When GdN (Fm-3m, film, rocksalt, optical absorption, 6 K) is measured, the smallest direct gap is 0.87 eV.
When GdN (Fm-3m, film, 30 nm, optical absorption) is measured, the smallest direct gap is 1.29 eV.
When BaSe3 (P-421m, powder, optical absorption edge) is measured, the smallest direct gap is 1.7 eV.
When CdF2 (Fm-3m) is measured, the smallest direct gap is 8.7 eV.
Researchers measured AgIn0.95Sn0.05O2 (R-3m, 3-layer polytype, diffuse reflectance) and found that its smallest direct gap is 3.0 eV.
When AlSb (F-43m) is measured, the smallest direct gap is 2.22 eV.
When Al0.411Ga0.589As (F-43m, photoluminescence peak, 293 K) is measured, the smallest direct gap is 1.94 eV.
Researchers measured AgBi(PSe3)2 (R-3, nanostructure, 55 nm, micro-photoluminescence, 300 K) and found that its smallest direct gap is 1.53 eV.
Researchers measured KTaO3 (Pm-3m, spectroscopic ellipsometry) and found that its smallest direct gap is 4.35 eV.
Researchers measured FeSb2 (Pnnm, marcasite, optical conductivity) and found that its smallest direct gap is 0.13 eV.
Researchers measured Si (Cmcm, optical absorption) and found that its smallest direct gap is 1.51 eV.
When CaS (Fm-3m) is measured, the smallest direct gap is 5.34 eV.
When SrSn0.95Nb0.05O3 (Pnma, film, optical transmittance) is measured, the smallest direct gap is 4.82 eV.
Researchers measured SnS (Pnma, orthorhombic layered, spectroscopic ellipsometry, 300 K) and found that its smallest direct gap is 1.33 eV.
Researchers measured Fe0.94V1.06O3 (R-3c, film, optical absorption) and found that its smallest direct gap is 1.46 eV.
When AgInO2 (R-3m, 3-layer polytype, powder, diffuse reflectance) is measured, the smallest direct gap is 3.0 eV.
Researchers measured InS (Pnnm, orthorhombic, optical absorption (earlier work), 10 K) and found that its smallest direct gap is 2.58 eV.
Researchers measured Ba2BiNbO6 (R-3, film, double perovskite, UV-vis transmission and reflection) and found that its smallest direct gap is 3.24 eV.
When Ga2Te5 (I4/m, film, optical absorption corrected for scattering) is measured, the smallest direct gap is 1.36 eV.
When GaP0.987Bi0.013 (F-43m, zinc blende alloy, spectroscopic ellipsometry, 300 K) is measured, the smallest direct gap is 2.52 eV.
When Ge0.97Sn0.03 (Fd-3m, 128 nm, spectroscopic ellipsometry) is measured, the smallest direct gap is 0.74 eV.
Researchers measured Ag2BiI5 (R-3m, film, trigonal rudorffite, UV-Vis absorption) and found that its smallest direct gap is 1.9 eV.
When Cs3Bi2Cl9 (Pnma, continuum onset, 295 K) is measured, the smallest direct gap is 4.42 eV.
Researchers measured Cd2Os2O7 (Fd-3m, cubic pyrochlore, optical conductivity) and found that its smallest direct gap is 0.15 eV.
When CeO2 (Fm-3m, film, spectroscopic ellipsometry) is measured, the smallest direct gap is 3.6 eV.
Researchers measured Al0.092Ga1.908O3 (C2/m, film, generalized ellipsometry) and found that its smallest direct gap is 5.15 eV.